Ba2ScTaO6
Band gap: 4.66 eV

Na2Te3Mo3O16
Band gap: 2.95 eV

BiPO4 (P21/c)
Band gap: 3.85 eV

Gd2Ti2S2O5
Band gap: 1.88 eV

RbNdTa2O7
Band gap: 4.54 eV

Cs2LiVO4
Band gap: 3.7 eV

Na2Ta4O11
Band gap: 4.3 eV

BaAl2O4
Band gap: 5.8 eV

In2O3(ZnO)3
Band gap: 2.6 eV

CaTa4O11
Band gap: 4.4 eV